Laboratory data

- Gd0.7Bi0.3FeO3 (Pnma): unit cell (experimental) a = 5.62 Å
- Ba2Ti13O22 (Cmce): unit cell (experimental) a = 11.671 Å, b = 10.061 Å, c = 14.12 Å, 11.20 Å³ per atom
- P2Pb3O8 (C2/c): unit cell (experimental) 13.93 Å³ per atom
- Au (Fm-3m): unit cell (experimental) a = 4.065 Å, 16.79 Å³ per atom
- SrZrSi2O7 (P21/c, 295 K): unit cell (experimental) 13.28 Å³ per atom
- Nd10Se14O (I41/acd, 293 K): unit cell (experimental) a = 15.598 Å, c = 20.629 Å, 25.10 Å³ per atom
- PbBi4Te7 (P-3m1, powder): unit cell (experimental) a = 4.423 Å, c = 23.879 Å
- BiH9C3 (P-1, 150 K): unit cell (experimental) 11.32 Å³ per atom
- Rh2Pt3 (Fm-3m): unit cell (experimental) a = 3.877 Å
- ScCoGe2 (Pbam): unit cell (experimental) a = 9.186 Å, b = 10.102 Å, c = 7.958 Å, 15.38 Å³ per atom
- Mg2TiO4 (P4322, powder): unit cell (experimental) a = 5.977 Å, c = 8.416 Å
- CoH8C6O4 (C2/c, 120 K): unit cell (experimental) 9.14 Å³ per atom
- Hf2Ga (I4/mcm): unit cell (experimental) a = 6.69 Å, c = 5.294 Å, 19.74 Å³ per atom
- Zr5Al3 (I4/mcm): unit cell (experimental) a = 11.049 Å, c = 5.396 Å
- CdHg3C6S6N6Cl2 (R3c): unit cell (experimental) a = 11.207 Å, c = 59.92 Å, 22.63 Å³ per atom
- C13H5F2S2 (P21/c, 113 K): unit cell (experimental) 11.46 Å³ per atom
- Ca4Si6Pb6Cl2O21 (P63/m): unit cell (experimental) a = 10.08 Å, c = 13.27 Å, 14.97 Å³ per atom
- Sr3NbFe3Si2O14 (P321, powder, 295 K): unit cell (experimental) a = 8.256 Å, c = 5.131 Å
- Rb2Ti2O5 (C2/m, powder, monoclinic layered K2Ti2O5-type, 100 K): unit cell (experimental) a = 11.343 Å, b = 3.826 Å, c = 6.97 Å
- Rb4Mo5H4Se2O23 (C2, 293 K): unit cell (experimental) 15.29 Å³ per atom
- CoH8C4N2O4 (C2/m, 120 K): unit cell (experimental) 8.70 Å³ per atom
- Sm2Zr2O7 (Fd-3m, powder): unit cell (experimental) a = 10.575 Å
- H6C2N2O (P212121, 130 K): unit cell (experimental) a = 5.042 Å, b = 8.016 Å, c = 9.284 Å, 8.53 Å³ per atom
- La3CI5 (P-1): unit cell (experimental) b = 9.687 Å
- Li2ZrTeO6 (R3): unit cell (experimental) a = 5.172 Å, c = 13.847 Å, 10.69 Å³ per atom
- LaS0.108Se0.892F (P4/nmm): unit cell (experimental) a = 4.127 Å, c = 7.127 Å
- CaCu3(GeO3)4 (Im-3): unit cell (experimental) a = 7.202 Å
- C2S2N2Cl (Pbca, 293 K): unit cell (experimental) a = 5.147 Å, b = 13.343 Å, c = 14.203 Å, 17.42 Å³ per atom
- HfNbTiVZr (Im-3m): unit cell (experimental) a = 3.377 Å
- C6H18N2PbBr4 (P21/c, layered perovskite, phase 1, 238 K): unit cell (experimental) a = 11.842 Å, b = 8.038 Å, c = 8.44 Å
- RbCuZrSe3 (Cmcm, 293 K): unit cell (experimental) b = 15.147 Å
- MgO (Fm-3m): unit cell (experimental) a = 4.22 Å, 9.39 Å³ per atom